Band gap
- BaHg: 0 eV
- Hg2TeBr3: 2.03 eV
- holmium orthochromite (HoCrO3): 3.29 eV
- holmium sesquisulfide: 2.58 eV